LaRuSi₃ has a bandgap of 0 eV. It is a metal.

RuGa₂ has a bandgap of 0.42 eV.

The valence and conduction bands of RuSb₂Te are separated by 1.2 eV.

SrRu₂As₂ has a bandgap of 0 eV. It is a metal.

With a bandgap of 0.07 eV, YRuO₃ is a narrow-gap material.

What is the bandgap of Ru₂Y? It has none, as it is a metal.